CZTSe (Cu2ZnSnSe4) has a 1.0 eV gap. For Rb2SnBr3Cl3, the gap is 3.14 eV. Sn3Th is a metal ($E_g$ = 0 eV). The gap in Sn1.03Te amounts to 0.21 eV. For U3Ni3Sn4, the gap is zero. ZrSnS3 is known to have a gap of 1.16 eV.